Table 4. Band gap of some solids
Material	$E_g$ (eV)
Pb2.2Sn0.8O4	2.5
NaSnAs	0.65
CsInSnS₄	2.92
RhSn₂	0
K₂BaSnS₄	3.09
Sn₂SbS₂I₃	1.5